In4SnSe4 is a semiconductor whose band gap is around 1.6 eV.

UCoSn is a metal, with no band gap.